Laboratory data

FeNi3 (Fm-3m, 2 K) | measured | saturation moment per atom 1.226 μB
Fe1.25Cr1.75O4 (Fd-3m, 5 K) | measured | saturation moment per atom 0.1029 μB
YCo3NiB (P6/mmm, 4.2 K) | measured | saturation moment per atom 0.2833 μB
ErAl2 (Fd-3m, 2 K) | measured | saturation moment per atom 2.567 μB
Fe1.5Mg0.5AlO4 (Fd-3m, cubic spinel, 4.4 K) | measured | saturation moment per atom 0.1257 μB
MnPRh (P-62m, 4.2 K) | measured | saturation moment per atom 1 μB
RbEu(FeAs)4 (P4/mmm, polycrystal, 2 K) | measured | saturation moment per atom 0.65 μB
V0.1Cr0.9S1.5 (R-3, 5 K) | measured | saturation moment per atom 0.1 μB
Co0.4Fe0.6Si (P213) | measured | saturation moment per atom 0.105 μB
CoFe0.75VGe (Im-3m, 100 K) | measured | saturation moment per atom 0.375 μB
FeCoSn (P63/mmc, polycrystal, 5 K) | measured | saturation moment per atom 0.8567 μB
NiCoMnGa (F-43m, 5 K) | measured | saturation moment per atom 1.117 μB